{"formula": "Ta2Ni (I4/mcm, polycrystal, 1273 K): Solubility limit of V in Ta2Ni at 1000 °C, as a share of all atoms: V content of the Ta2Ni phase (65.9 at.% Ta, rest Ni) in equilibrium with bcc Ta and Ni6Ta7; the site V occupies was not determined", "source": "measured", "value [at.% V]": 2.2}
{"formula": "Ni (Fm-3m, polycrystal): V content at which the ferromagnetic Curie temperature of Ni, falling linearly from 630 K with added V, extrapolates to zero (approximate)", "source": "measured", "value [at.% V]": 11}